Hg₃AsSe₄I is characterized by a band gap of approximately 2.13 eV.

The band gap in YSeBO₂ amounts to about 3.45 eV.

SnMo₆S₆Se₂ is a metallic conductor, and has no band gap.

The accepted value for the band gap of CuInSe₂ is about 1.02 eV.

Cu₂I₂Se₆ is a semiconductor. Its band gap is 1.95 eV.

It takes 4.3 eV to lift an electron across the band gap of PbSeO₄.

The band gap of MgGa₂Se₄ (I-4) is about 2.96 eV.

Cu₂Se is a semiconductor. Its band gap is 1.2 eV.

For SmMo₆Se₈, the band gap is zero.

What is the band gap of Cu₂MnSnSe₄? It is about 0.88 eV.